The band gap in Na3In2P3 amounts to about 1.27 eV.

With a band gap of around 3.49 eV, NaBa4Ge3S10Cl is a wide-gap material.

How wide is the band gap in NaScTe2? It's 1.2 eV.

NaInSnS4 is a semiconductor. Its band gap is about 2.4 eV.

For Na6CdS4, E_g = 2.92 eV.

Na4MgSi2Se6's band gap is 2.85 eV.

Pb3Na is a metallic conductor, and has no band gap.

What is the band gap of Na3Cu4S4? It has none, as it is a metal.

The accepted value for the band gap of NaTePO5 is 3.83 eV.

The band gap of NaSn0.5Mn0.5S2 is 0.7 eV.